Another example is Al0.25Ga0.25In0.5P, with a band gap of 2.25 eV. The valence and conduction bands of Ba5In4Te4S7 are separated by 2.13 eV. With a band gap of 3.0 eV, Cs2In2Cl6 is a semiconductor. ZnIn2Te4 is characterized by a band gap of approximately 1.4 eV. InGaS3 is a semiconductor with a band gap of 2.73 eV. The band gap of LaRhIn5 is 0 eV, as it is metallic. The band gap is 2.45 eV in AgBr0.75I0.25, against 0.1 eV in InAs0.4Sb0.6. $E_g$(Sn(IO3)4) = 3.96 eV. K2PtI6 ($E_g$ = 1.36 eV) is a semiconductor.